zinc metavanadate
Band gap: 2.09 eV

Zn5CdSe6
Band gap: 2.43 eV

Zn2In2O5
Band gap: 2.9 eV

zinc manganite
Band gap: 1.7 eV